Another example is Ga1.8In0.2O3, with a band gap of around 4.36 eV. E_g(Sr2CrNbO6) = 2.36 eV. It takes 0.48 eV to lift an electron across the band gap of V2PO5. Ba2CdTeO6 is a wide-gap material whose band gap is about 3.3 eV. Take the band gap of CsNdTa2O7 to be around 4.4 eV. Ca3WO6 is characterized by a band gap of approximately 3.6 eV.